The valence and conduction bands of Cu3LiSn2O6 are separated by approximately 2.2 eV.

Take the energy gap of KCu3S2 to be 1.46 eV.